Forbidden gap
- Bi0.6Sb1.4Te3: 0.18 eV
- Sb₂Zr₃: 0 eV